Reported measurements

compound	unit cell (lab-measured)
LiMn2O4 (Fd-3m)	a = 8.245 Å, 10.01 Å³ per atom
NdS (Fm-3m)	a = 5.69 Å, 23.03 Å³ per atom
PH9C2NO4 (P-1, 296 K)	8.66 Å³ per atom
MgNb2O6 (Pbcn)	a = 14.188 Å, b = 5.7 Å, c = 5.033 Å, 11.31 Å³ per atom
Na2Ni1.5Co0.5TeO6 (P63/mcm, hexagonal honeycomb layered oxide)	a = 5.218 Å, c = 11.145 Å
TiCr(BIr)2 (P-62m)	a = 8.55 Å
BaTiO3 (Pm-3m)	a = 4.007 Å, 12.87 Å³ per atom
ZnH24C6SN6O4 (P-3, 110 K)	a = 8.894 Å, c = 9.685 Å, 7.90 Å³ per atom
CuPHO4 (R-3, 183 K)	a = 16.02 Å, c = 6.693 Å, 11.81 Å³ per atom
Mn0.7Zn0.3TiO3 (R-3)	a = 5.119 Å, c = 14.174 Å
C6H4O7Sr (P-1, 295 K)	11.08 Å³ per atom
P2H15C4N2O6 (P-1, 298 K)	7.98 Å³ per atom
H4C4SN2 (P21/c, 130 K)	10.94 Å³ per atom
BaMnO3 (P63cm)	a = 9.847 Å, c = 4.808 Å, 13.46 Å³ per atom
RbLiZnS2 (I4/mmm)	a = 4.046 Å, c = 13.537 Å
C42H24N16O2 (P-1, 200 K)	a = 7.001 Å, b = 11.197 Å, c = 11.545 Å
Nb3Se5Cl7 (P21/m)	24.81 Å³ per atom
NbIr (P4/mmm)	a = 2.848 Å, c = 3.859 Å, 15.65 Å³ per atom
CsGaSe2 (C2/c, powder, 293 K)	c = 6.17 Å
FeAgO2 (R-3m)	a = 3.039 Å, c = 18.59 Å, 12.39 Å³ per atom
Ba2VTe4HO13 (P21/c, 293 K)	15.48 Å³ per atom
Na2MgCrF7 (Imma, powder)	a = 7.15 Å, b = 10.2 Å, c = 7.39 Å
SiH6C2NCl3O (P21/c, 149 K)	14.61 Å³ per atom
Pr7Al7Co6 (P4/mbm)	a = 13.784 Å, c = 4.229 Å, 20.09 Å³ per atom
La4CdIr (F-43m, powder)	a = 14.273 Å
C6H6O5 (P-1, 293 K)	9.14 Å³ per atom
Cu2H3ClO3 (P21/c, 294 K)	10.53 Å³ per atom
DyOCl (P4/nmm, powder, tetragonal PbFCl-type)	a = 3.913 Å, c = 6.624 Å
CsIO3 (R3m)	a = 6.605 Å
C2N2Se3 (Pnma)	a = 10.14 Å, b = 13.451 Å, c = 4.514 Å
K3Pt2O4 (Cmcm)	a = 6.15 Å, b = 9.26 Å, c = 11.51 Å, 18.21 Å³ per atom
Rb4GeP4S12 (C2/c, 293 K)	27.35 Å³ per atom